What is the bandgap of HfGe? It has none, as it is a metal. HfGeTe4 (E_g = 0.6 eV) is a semiconductor.